The gap is 2.84 eV for HgGa2S4, 0 eV for RbHg, 2.81 eV for Cs2Hg3S4, 1.95 eV for HgGa2Se4, 0 eV for Hg3TaF6 and 0.23 eV for Cd0.2995Hg0.7005Te.